ZnGeGaN3 (Eg = 3.03 eV) is a wide-gap material.

Take the energy gap of Ag2CdGeS4 to be about 2.32 eV.

For YNiGe3, the energy gap is zero.

Hg2GeSe4 is a semiconductor. Its energy gap is about 1.17 eV.